Reported measurements

According to lab measurements, C2H5O2N (P21) has a unit cell of 7.87 Å³ per atom. In the laboratory, C5H2LiO4 (P-1, 150 K) shows a unit cell of 10.37 Å³ per atom. In the laboratory, Er5Pd2In4 (Pbam, polycrystal, 295 K) shows a unit cell of c = 3.597 Å. According to lab measurements, SrNd2Al2O7 (I4/mmm) has a unit cell of a = 3.724 Å, c = 19.938 Å. According to lab measurements, YAl2Ge2 (P-3m1) has a unit cell of a = 4.205 Å, c = 6.699 Å, 20.52 Å³ per atom. In the laboratory, NdCrO4 (I41/amd) shows a unit cell of a = 7.305 Å, c = 6.394 Å, 14.22 Å³ per atom. According to lab measurements, La2Si3Ni (P6/mmm) has a unit cell of c = 4.375 Å. According to lab measurements, KCSO3F3 (P21) has a unit cell of 15.91 Å³ per atom.